CeRhIn₅ is a metallic conductor, and has no energy gap.

CeTiGe is a metal, with no energy gap.